The valence and conduction bands of BaZr0.84Fe0.16O3 are separated by 3.0 eV.

EuFe2P2 is a metal, with no band gap.

LaFePO has a band gap of 0 eV. It is a metal.

EuFe2As2 is metallic, so its band gap is 0 eV.